- MnBiO3 (C2/c, powder, 5 K): Saturation moment per formula unit (one Mn) of ferromagnetic BiMnO3 at 5 K in a field of 5 T: value (experimental) 3.92 muB per formula unit
- MnSi (P213, polycrystal): Approximate saturation magnetization per formula unit on the plateau that it shows against composition in B20 MnSi(1-x)Ge(x), with 40 to 60% of the Si replaced by Ge: value (experimental) 1 muB per formula unit
- CrSb (P63/mmc, film): Ferromagnetic moment per formula unit of CrSb grown in the zinc-blende structure instead of the NiAs type: lower end of the measured range of 3 to 5 muB: value (experimental) 3 muB per formula unit
- Fe3Si (Fm-3m): Saturation moment (approximate) of ferromagnetic Fe3Si, with all Fe spins parallel, per Fe3Si formula unit: value (experimental) 4.8 muB per formula unit